By experiment, one obtains for Ti0.98Gd0.02O2 (I41/amd, nanostructure, diffuse reflectance, 295 K) a band gap of 3.13 eV.

Measurements on SnPSe3 (Pc, 77 K) yield a band gap of 2.0 eV.

Measurements on Y0.95Dy0.05VO4 (I41/amd, diffuse reflectance) yield a band gap of 3.62 eV.

Measurements on Nd4Se3O4 (Amm2, powder, diffuse reflectance) yield a band gap of 1.9 eV.

By experiment, one obtains for SnO2 (P42/mnm, powder, diffuse-reflectance absorption edge) a band gap of 3.3 eV.

By experiment, one obtains for La2CrO6 (C2/c, powder, diffuse reflectance absorption edge) a band gap of 2.39 eV.

Measurements on Sn0.935In0.065O2 (P42/mnm, film, UV-Vis transmission) yield a band gap of 3.81 eV.

By experiment, one obtains for Ar (Fm-3m, exciton series limit in absorption and reflection) a band gap of 14.2 eV.

Measurements on Sn0.945Sb0.055O2 (P42/mnm, film, 31.3 nm, (101) face, XPS valence-band edge) yield a band gap of 3.44 eV.

Measurements on SnS2 (P-3m1, film, layered CdI2-type, UV-visible absorption spectroscopy) yield a band gap of 2.15 eV.

By experiment, one obtains for BaPrCuS3 (Pnma, powder) a band gap of 2.1 eV.

By experiment, one obtains for BaMn2Sb2 (I4/mmm, tetragonal ThCr2Si2-type, four-probe electrical resistivity) a band gap of 0.41 eV.

By experiment, one obtains for PtSe2 (P-3m1, film, 4 layers, scanning tunnelling spectroscopy, 77 K) a band gap of 0.2 eV.

By experiment, one obtains for GaV4S8 (R3m, rhombohedral lacunar spinel, infrared reflectivity, 10 K) a band gap of 0.34 eV.

Measurements on RbAgSe4 (P212121, optical diffuse reflectance) yield a band gap of 1.58 eV.

By experiment, one obtains for TmSbPd (F-43m, Arrhenius fit of resistivity) a band gap of 0.09 eV.

Measurements on TlSe (I4/mcm, indirect optical edge, along c) yield a band gap of 0.72 eV.

Measurements on Ba2CdTeO6 (I4/m, powder, diffuse reflectance) yield a band gap of 3.3 eV.

Measurements on BaBrI (Pnma, measured exciton peak (5.35 eV) plus a 0.23 eV binding energy estimated from the measured dielectric constant) yield a band gap of 5.58 eV.

By experiment, one obtains for NaSnAs (P63mc, powder, diffuse reflectance) a band gap of 0.65 eV.

Measurements on CsMg0.25W1.75O6 (Fd-3m, diffuse reflectance) yield a band gap of 3.5 eV.

Measurements on B6As (R-3m, photoluminescence at 8-294 K, 0 K) yield a band gap of 3.47 eV.

By experiment, one obtains for K2Cd2Te3 (P21/c, optical) a band gap of 1.93 eV.

By experiment, one obtains for Sr2Ni0.6Zn0.4TeO6 (C2/m, diffuse reflectance, 298 K) a band gap of 3.8 eV.